| Material | Bandgap (eV) |
|---|---|
| MnTe | 1.3 |
| Cd0.89Mn0.11Te | 1.75 |
| La2Mn2Se2O3 | 1.38 |
| MnAl3 | 0 |